Some typical values of the band gap are 2.6 eV for CsAu(IO₃)₄, 3.87 eV for Cs2SnCl5.6Br0.4, 2.77 eV for Cs₂BiAgCl₆ and 4.17 eV for CsAgCl₂.